Another example is Tl3NbS4, with a band gap of about 2.58 eV. Ba0.4Sr0.6Nb2O6 has a band gap of 3.35 eV. Nb2P5 has a band gap of 0 eV. It is a metal. NbPtGe is metallic, so its band gap is 0 eV.